Measured properties

SiC (F-43m, 3-layer polytype, 295 K) | measured | electron mobility 1000 cm²/(V s)
FeS2 (Pa-3, Hall, 300 K) | measured | electron mobility 250 cm²/(V s)
In3GaAs4 (F-43m, 1.3e+16 carriers per cm³, Hall, 300 K) | measured | electron mobility 9100 cm²/(V s)
CuIn5S8 (Fd-3m, 2e+16 carriers per cm³, Hall, 300 K) | measured | electron mobility 240 cm²/(V s)
Ti0.995Nb0.005O2 (P42/mnm, film, 300 nm, in the basal plane, Hall, 295 K) | measured | electron mobility 0.3 cm²/(V s)
VFe1.10Sb (F-43m, 1.6e+20 carriers per cm³, Hall, 300 K) | measured | electron mobility 33 cm²/(V s)
CoSbS (Pbca, polycrystal, 98% dense, 3.1e+17 carriers per cm³, Hall, 295 K) | measured | electron mobility 4 cm²/(V s)
ZnSe (F-43m, drift, 295 K) | measured | electron mobility 400 cm²/(V s)
GaSe (P-6m2, along c, 300 K) | measured | electron mobility 80 cm²/(V s)
CsBi4Te6.01 (C2/m, 1.5e+19 carriers per cm³, Hall, 267 K) | measured | electron mobility 419 cm²/(V s)
GaN (F-43m, film, 800 nm, 3e+19 carriers per cm³, Hall, 300 K) | measured | electron mobility 82 cm²/(V s)
SnO2 (Pbcn, film, 61 nm, Hall, 295 K) | measured | electron mobility 12 cm²/(V s)
ZnGa2O4 (Fd-3m, 3.3e+19 carriers per cm³, Hall, 295 K) | measured | electron mobility 55 cm²/(V s)